Reported measurements

[lab-measured] BaO2 (I4/mmm, powder, 295 K): Pressure derivative of the bulk modulus, dB/dP at zero pressure, of tetragonal BaO2 from a Vinet fit to volumes measured up to 20 GPa (uncertainty 2, with B0 = 105 GPa); positive means stiffening under compression: value = 3 1
[lab-measured] EuPd3B0.48 (Pm-3m, powder, cubic, boron-filled Cu3Au type (perovskite-related), 300 K): B0' from Murnaghan-Birch equation of state fit: value = 4.7 1
[lab-measured] MgO (Fm-3m, rock salt, 300 K): pressure derivative of adiabatic bulk modulus at ambient conditions: value = 3.94 1
[lab-measured] Ca3V2O8 (R3c, powder, trigonal whitlockite-related, 296 K): B0', third-order Birch-Murnaghan: value = 3.7 1
[lab-measured] Ag (Fm-3m): Volume size factor of Al in fcc Ag, (1/V)dV/dx in the dilute limit with x the Al atomic fraction; negative means the lattice contracts as Al is added: value = -0.0918 1
[lab-measured] Fe4O5 (Cmcm, powder, high-pressure Fe4O5, 300 K): K' at 1 bar, third-order Birch-Murnaghan fit to data up to 47 GPa: value = 3.1 1
[lab-measured] GaSb (F-43m, 298 K): Hydrostatic pressure derivative dc44/dP of the adiabatic elastic constant c44 of zinc-blende GaSb, to 2 kbar at 25 degC; positive means stiffening under compression: value = 1.01 1
[lab-measured] TiH2 (I4/mmm): Pressure derivative of the bulk modulus, dK/dP at zero pressure (positive means stiffening under compression), of tetragonal TiH2, from a third-order Birch-Murnaghan fit of cell volume against pressure up to 90 GPa that gave K0 = 142(7) GPa: value = 3.3 1